What is the band gap of PbCrO4? It is approximately 2.3 eV. PbBi2Nb2O9 ($E_g$ = 2.88 eV) is a semiconductor. ScNb(PbO3)2 has a 3.2 eV band gap. The band gap of Pb0.91Ge0.09Se is 0.28 eV. PbIn6Te10 is characterized by a band gap of around 1.08 eV. La2PbSe4 is known to have a band gap of 1.26 eV.